Be₃Al₂Si₆O₁₈ is known to have a bandgap of 8.9 eV.

ZnCaOS is characterized by a bandgap of around 3.7 eV.